Measured properties

## C8H6Cl2HgN4 (P-1, 150 K)
Measured results
unit cell: 12.13 Å³ per atom

## Na2Cu2P2O7F2 (C2/c, 120 K)
Measured results
unit cell: 11.61 Å³ per atom